It takes around 0.46 eV to lift an electron across the band gap of ZrNiSn. The accepted value for the band gap of NiS2 is 0.27 eV. With a band gap of 0.26 eV, TmNiSb is a narrow-gap material. Cu0.75Ni0.25 has a band gap of 0 eV. It is a metal. La3Ni4Si4 has no band gap: it is a metal. BaY2NiO5 is a semiconductor. Its band gap is approximately 2.3 eV.